Pb9Sb22S42
Band gap: 1.48 eV

Pb3Se2Br2
Band gap: 1.48 eV